Energy gap
- Tl5Te3: 0 eV
- NdCuTeO: 2.26 eV
- tantalum tetratelluride (TaTe4): 0 eV
- PbTb2Te4: 0.49 eV
- SnSe0.7Te0.3: 0.64 eV
- gallium(III) telluride (Ga2Te3): 1.1 eV